{"formula": "Ca3AlSb3 (Pnma, polycrystal, 300 K)", "source": "experimental", "bulk modulus [GPa]": 39.1}
{"formula": "CePO4 (P21/c, polycrystal)", "source": "experimental", "bulk modulus [GPa]": 121}
{"formula": "Nb3Te4 (P63/m, powder)", "source": "experimental", "bulk modulus [GPa]": 70}
{"formula": "FeSi (P213, powder, B20)", "source": "experimental", "bulk modulus [GPa]": 160}
{"formula": "K2SeBr6 (Fm-3m)", "source": "experimental", "bulk modulus [GPa]": 16.7}
{"formula": "CsPbCl3 (Pnma, powder, orthorhombic perovskite, 300 K)", "source": "experimental", "bulk modulus [GPa]": 19}
{"formula": "CdS (P63mc)", "source": "experimental", "bulk modulus [GPa]": 60.7}
{"formula": "PrAlGe (I41md, powder)", "source": "experimental", "bulk modulus [GPa]": 81.4}
{"formula": "MgS (Fm-3m, powder)", "source": "experimental", "bulk modulus [GPa]": 78.9}
{"formula": "U (Cmcm, 300 K)", "source": "experimental", "bulk modulus [GPa]": 113}
{"formula": "VN (Fm-3m, film)", "source": "experimental", "bulk modulus [GPa]": 267.7}
{"formula": "KBr (Fm-3m, 295 K)", "source": "experimental", "bulk modulus [GPa]": 15.2}
{"formula": "Ti3AlC (Pm-3m, powder)", "source": "experimental", "bulk modulus [GPa]": 140.4}
{"formula": "Si (Fd-3m, diamond cubic, 300 K)", "source": "experimental", "bulk modulus [GPa]": 97.6}
{"formula": "HgS (P3121, powder, cinnabar)", "source": "experimental", "bulk modulus [GPa]": 19.4}
{"formula": "WC (P-6m2, polycrystal)", "source": "experimental", "bulk modulus [GPa]": 383.8}